Na₂ZnGe₂S₆ is a wide-gap material with a band gap of 3.25 eV. Rb₃Na(MoO₄)₂'s band gap is approximately 4.84 eV. The band gap of Cs2NaY0.997Ce0.003Br6 is 6.16 eV. How wide is the band gap in NaFe(WO₄)₂? It's 2.3 eV. $E_g$(NaSnAs) = 0.65 eV. Cs₂NaInCl₆ has a band gap of around 4.9 eV. NaBi(WO₄)₂ is known to have a band gap of around 3.47 eV. The accepted value for the band gap of NaSc(SeO₃)₂ is approximately 5.5 eV. Na₈Si₄₆ has a band gap of 0 eV. It is a metal. What is the band gap of Na₂SrSiS₄? It is 3.87 eV.